CeCoGe₃ has a band gap of 0 eV. It is a metal. $E_g$(MnGeN₂) = 2.5 eV. CeRhGe₃ is metallic, so its band gap is 0 eV. Cu1.10Ga1.09Ge0.91S4 is known to have a band gap of approximately 2.49 eV. What is the band gap of SrPtGe₃? It has none, as it is a metal. LaCrGe₃ is a metal, with no band gap.